Values from experiment

formula & method & optical gap [eV] \\
\hline
BiPO4 (P21/m, from a Tauc plot for an indirect gap, at an unstated temperature, by diffuse reflectance, on a powder) & experiment & 4.2 \\
Bi4Pb7Se13 (C2/m, at an unstated temperature, by diffuse reflectance) & experiment & 0.23 \\
SnS0.34Se1.66 (P-3m1, piezoreflectance, 300 K) & experiment & 1.41 \\
Li2In2SiSe6 (Cc, at an unstated temperature) & experiment & 2.54 \\
Cs3Bi2Br9 (P-3m1, spectroscopic ellipsometry) & experiment & 2.84 \\
Cu2MnGeS4 (Pmn21, from a fit that takes the gap as direct, at an unstated temperature, by diffuse reflectance, on a powder) & experiment & 2.21 \\
Sr3Sc2Cu2S2O5 (I4/mmm, at an unstated temperature) & experiment & 3.1 \\
KBiP2S6 (P21, give or take 0.1, at room temperature, by diffuse reflectance, on a powder) & experiment & 2.3 \\
BN (P-6m2, film, UV-vis absorption edge) & experiment & 5.88 \\
WTe0.7S1.3 (P-6m2, 1 layer, photoluminescence) & experiment & 1.75 \\
Sr2Cu(ClO)2 (I4/mmm, charge-transfer exciton peak in optical spectra, in the basal plane) & experiment & 2.1 \\
Sr2Cu(ClO)2 (I4/mmm, charge-transfer exciton peak, in the basal plane) & experiment & 1.96 \\
CuCrO2 (R-3m, a direct gap, at an unstated temperature, from a Tauc plot, on a film) & experiment & 3.1 \\
V2O5 (Pmmn, layered bulk V2O5, optical measurement from earlier literature) & experiment & 2.35 \\
In1.8W0.2O3 (Ia-3, film, UV-visible transmission) & experiment & 3.59 \\
Sn0.99V0.01O2 (P42/mnm, nanostructure, UV-visible absorption edge) & experiment & 2.8 \\
BaAl2O4 (P63, roughly, at 10 K, by ultraviolet excitation spectroscopy, on a powder) & experiment & 6.5 \\
Cd0.98Ga0.02O (Fm-3m, film, optical absorption) & experiment & 2.62 \\
Y2O3 (Ia-3, polycrystal, Tauc analysis of the UV absorption edge) & experiment & 5.61 \\
Cs2AgBiBr6 (Fm-3m, an indirect gap, at an unstated temperature, from a Tauc plot of absorbance, on a film) & experiment & 2.25 \\
NiGa2S4 (P-3m1, trigonal layered, reflectance with Kramers-Kronig analysis) & experiment & 1.5 \\
Cr2CdS4 (Fd-3m, optical absorption edge at room temperature) & experiment & 1.57 \\
Sb4O5Cl2 (P21/c, from a Tauc plot that assumes a direct gap, at an unstated temperature, by diffuse reflectance, on a powder) & experiment & 3.38 \\
Sr2Nb2O7 (Cmc21, at an unstated temperature, by diffuse reflectance, on a powder) & experiment & 3.87 \\
Na2FeH4C5(N2O)3 (Pnnm, polarized absorption, along a, 100 K) & experiment & 2.45 \\
NdCrO3 (Pnma, at room temperature, from a Tauc plot of absorption, on a polycrystal) & experiment & 3.1 \\
Ga0.878In0.122As0.113Sb0.887 (F-43m, infrared transmission edge) & experiment & 0.58 \\
KBe2BO3F2 (R32, lowest (excitonic) peak in VUV reflection, 7 K) & experiment & 9.7 \\
Cs5Cu3Cl6I2 (Cmcm, orthorhombic, 1D chain structure, optical measurement) & experiment & 3.74 \\
V2O5 (Pmmn, film, 50 nm, optical transmittance) & experiment & 2.59 \\
Gd0.98Eu0.01Tb0.01AlO3 (Pnma, host exciton peak in VUV photoluminescence excitation, 10 K) & experiment & 7.29 \\
CeNbO4 (C2/c, from a fit with excitons, not a Tauc plot, at room temperature, by diffuse reflectance, on a powder) & experiment & 3.25 \\